Table 7. Band gap of some solids
Material	E_g (eV)
Ba₃LaNb₃O₁₂	4.07
La3Ga5.5Nb0.5O14	3.95